K2SiF6's band gap is 9.6 eV. For Cu2.06Zn1.02Ge0.57Si0.41Se4, E_g = 1.54 eV.